Table 8. Forbidden gap of some solids
Material	$E_g$ (eV)
CsInSn2Se6	1.78
SnSe0.7Te0.3	0.64
AuSn	0
La2Au3Sn6	0
Cs2SnS14	2.44
Sn2SbS2I3	1.5